[experimental] BaFeF4 (Cmc21): unit cell = c = 5.83 Å
[experimental] Cu3BiS3 (P212121, powder, 300 K): unit cell = b = 7.675 Å